Pb5Sb8S17
Bandgap: 1.5 eV

AsSBr
Bandgap: 2.5 eV

EuFBiS2
Bandgap: 0 eV

CaMo6S8
Bandgap: 0 eV

scandium monosulphide
Bandgap: 0 eV

KThCuS3
Bandgap: 2.95 eV